| Crystal | Forbidden gap (eV) |
|---|---|
| Gd₂Cl₃ | 0.85 |
| CsPbBr1.2Cl1.8 | 2.65 |
| CsSnBrCl₂ | 2.42 |
| VOCl | 2.0 |